Reported measurements

## NaFeO2 (R-3m, over 80 mAh/g, or about a third of the sodium, for Na)
Experimental results
electrode voltage: 3.3 V

## LiBi (P4/mmm, between LiBi and Bi, at 120 °C, from charge and discharge curves, on a ball-milled composite, for Li)
Experimental results
electrode voltage: 0.82 V